Values from experiment

compound	unit cell (experimental)
Zn2Hg2OF6 (Fd-3m)	a = 10.333 Å, 12.54 Å³ per atom
SnO2 (P42/mnm)	a = 4.737 Å, c = 3.186 Å, 11.92 Å³ per atom
Na2NiH6C4N4O3 (P-1, 295 K)	12.35 Å³ per atom
Sr(CoP)2 (I4/mmm, powder, 10 K)	a = 3.776 Å, c = 11.625 Å
Sr2MnWO6 (P21/c)	12.92 Å³ per atom
Mo15S19 (P63/m)	a = 9.184 Å, c = 19.048 Å, 20.46 Å³ per atom
Cs3Sb5O14 (Pbam)	a = 7.434 Å, b = 26.251 Å, c = 7.396 Å, 16.40 Å³ per atom
KHI2F12 (I4/mcm, 113 K)	a = 9.706 Å, c = 10.548 Å
SrAl2Te4 (I4/mcm)	a = 8.25 Å, c = 6.72 Å
PH6C3N2O4 (P21/c, 293 K)	9.90 Å³ per atom
Ga2O3 (C2/m, monoclinic beta)	a = 12.21 Å, b = 3.04 Å, c = 5.8 Å
CeB5BrO11 (P21/c, 100 K)	14.59 Å³ per atom
CaTcO3 (Pnma, 4 K)	a = 5.537 Å, b = 7.712 Å, c = 5.4 Å, 11.53 Å³ per atom
WO2 (P21/c, 104 K)	a = 5.557 Å, b = 4.899 Å
Rb4Cu5Cl9 (Pc)	26.17 Å³ per atom
CuH4C4N2Cl2 (C2/m, 293 K)	11.66 Å³ per atom
Zn2SiO4 (Imma)	a = 5.74 Å, b = 11.507 Å, c = 8.396 Å, 9.90 Å³ per atom
TiCo (Pm-3m, powder)	a = 2.986 Å
Mn0.7Fe0.3NiGe (P63/mmc)	a = 4.06 Å, c = 5.27 Å
Rb2MnCl2I2 (I4/mmm, powder)	a = 5.162 Å, c = 17.84 Å
Sr2NiO2Cl2 (I4/mmm, powder, 295 K)	c = 15.093 Å
C40H24S2 (P-1, 200 K)	a = 7.505 Å, b = 8.63 Å, c = 11.651 Å
H2C5I2BrN (P21/c, 299 K)	18.93 Å³ per atom
C4H3ON2Br (P21/c, 173 K)	11.87 Å³ per atom
MnH4C2O6 (C2/c, 293 K)	10.07 Å³ per atom
Re2(CO)10 (C2/c)	b = 7.119 Å
Cu4Au (Fm-3m)	a = 3.724 Å
Na2SeO3 (P21/c, 293 K)	14.03 Å³ per atom
Ti3GeC2 (P63/mmc, powder)	a = 3.084 Å, c = 17.8 Å
Co0.23Pt0.77 (Fm-3m)	a = 3.84 Å
C13H9BrO (P-1, 100 K)	10.97 Å³ per atom
Gd2InGe2 (P4/mbm, 120 K)	a = 7.339 Å, c = 4.23 Å, 22.78 Å³ per atom